CsNbWO6 has a wider band gap (3.5 eV) than ZnBi12O20 (2.69 eV).

The accepted value for the band gap of ScV0.5P0.5O4 is 3.46 eV.

Tungsten(VI) oxide (WO3) is a semiconductor whose band gap is around 2.7 eV.

For lithium cobalt(II) phosphate, the band gap is about 4.6 eV.

The valence and conduction bands of CaLa4Ti4O15 are separated by approximately 3.79 eV.